Table 8. Energy gap of some solids
Material	Eg (eV)
Ag6PS5Cl	2.01
NbPRh	0
CsAgPSe3	2.55
P (black)	0.3
zinc silicon diphosphide (ZnSiP2)	2.1
LiCdP	1.3